Pb2V2Se2O11
Bandgap: 2.39 eV

copper indium diselenide (CuInSe2)
Bandgap: 1.02 eV

copper antimony diselenide
Bandgap: 1.1 eV

GaV4Se8
Bandgap: 0.17 eV

CGSe (CuGaSe2)
Bandgap: 1.68 eV

Li2BaGeSe4
Bandgap: 2.4 eV

Mo4Ru2Se8
Bandgap: 1.3 eV

InSb2Se4Br
Bandgap: 1.35 eV

Na0.35K0.65AsSe2
Bandgap: 2.01 eV

Nd4Se3O4
Bandgap: 1.87 eV